Experimental results

formula	value (experimental) [eV per unit Mn fraction x]
ZnTe (F-43m): Slope dE/dx of the free-exciton energy (band edge) of zinc-blende Zn1-xMnxTe with the fraction x of Zn replaced by Mn, as used for x of a few percent (positive: Mn raises the band-edge energy)	0.68